The valence and conduction bands of TbV2BiO8 are separated by approximately 2.62 eV.

The band gap of V5O9 is around 0.2 eV.